| Crystal | $E_g$ (eV) |
|---|---|
| LaNiAl | 0 |
| CoLa3 | 0 |
| LaSi10 | 0 |
| LaVO3 | 1.1 |
| LaOCuSe | 2.8 |
| La3Pd5Si | 0 |